Cs3Sb0.96Bi1.04Cl9
Forbidden gap: 2.83 eV

KClO3
Forbidden gap: 8.0 eV